| Material | Eg (eV) |
|---|---|
| Cu1.96Zn0.99Ge0.28Si0.74Se4 | 1.86 |
| manganese germanium nitride (MnGeN2) | 2.5 |
| GeSnS3 | 2.23 |
| Cu2EuGeSe4 | 1.74 |